Bandgap
- EuNbO4: 4.73 eV
- Pb3Nb2O8: 2.72 eV